The band gap is 3.16 eV for Co2GeO4, 0 eV for YCo2, 0.22 eV for Hf3Co(CuS4)2, 0 eV for CeCo9Si4, 0 eV for LaCo9Si4 and 3.55 eV for CoGa2O4.